The band gap of MnAs3H4S6N (2.08 eV) is narrower than that of InGaS3 (2.73 eV). With a band gap of 1.87 eV, BaHf0.057Zr0.943S3 is a semiconductor. Ca2GeGa2S6O is a wide-gap material with a band gap of 3.15 eV.